Measured properties

| composition | elastic constant C44 [GPa], measured |
|---|---|
| SmScO3 (Pnma) | 80.2 |
| Zr (P63/mmc) | 33.4 |
| ZnS (P63mc) | 28 |
| Fe0.42Ni0.58 (Fm-3m) | 122 |
| HoVO4 (I41/amd) | 48.5 |
| CaO (Fm-3m) | 80 |
| Gd2SiO5 (P21/c) | 78.8 |
| KZnF3 (Pm-3m) | 38.1 |
| Bi12TiO20 (I23, 295 K) | 25 |
| MgO (Fm-3m, rocksalt (cubic periclase), 300 K) | 155 |
| TePb (Fm-3m, 300 K) | 13.22 |
| NaF (Fm-3m, 300 K) | 28 |